By experiment, one obtains for LiAlO2 (P41212, 345 K) a unit cell of a = 5.159 Å, c = 6.27 Å, 10.43 Å³ per atom.
By experiment, one obtains for CeAl8SiAu4 (P4/mmm) a unit cell of a = 4.258 Å, c = 14.211 Å.
Measurements on MnP4 (P-1) yield a unit cell of 14.61 Å³ per atom.
By experiment, one obtains for V (Im-3m) a unit cell of a = 3.032 Å, 13.94 Å³ per atom.
Measurements on Al8Co17Cr17Cu8Fe17Ni33 (Fm-3m, fcc solid solution) yield a unit cell of a = 3.592 Å.
By experiment, one obtains for NiH12SO9 (R3) a unit cell of a = 8.725 Å, c = 9.204 Å, 8.79 Å³ per atom.
Measurements on GdCuAs2 (P4/nmm, powder) yield a unit cell of a = 3.917 Å.
By experiment, one obtains for Rb2ZrF6 (P-3m1) a unit cell of a = 6.16 Å, c = 4.82 Å, 17.60 Å³ per atom.
Measurements on MnSi (P213, cubic B20) yield a unit cell of a = 4.558 Å.
By experiment, one obtains for La0.7Bi0.3FeO3 (Pnma) a unit cell of a = 5.571 Å, b = 7.859 Å, c = 5.552 Å.
By experiment, one obtains for NiAs2 (Pnnm) a unit cell of a = 4.758 Å, b = 5.795 Å, c = 3.544 Å, 16.29 Å³ per atom.
Measurements on C10H24N2NiO10 (P-1, 118 K) yield a unit cell of 9.08 Å³ per atom.
By experiment, one obtains for Na3HS2O8 (P21/c) a unit cell of 12.90 Å³ per atom.
Measurements on TcH4NO4 (I41/a) yield a unit cell of a = 5.775 Å, c = 13.252 Å, 11.05 Å³ per atom.
By experiment, one obtains for SrLuCuTe3 (Cmcm, 293 K) a unit cell of a = 4.306 Å.
Measurements on AlCuS2 (I-42d) yield a unit cell of a = 5.312 Å, c = 10.42 Å, 18.38 Å³ per atom.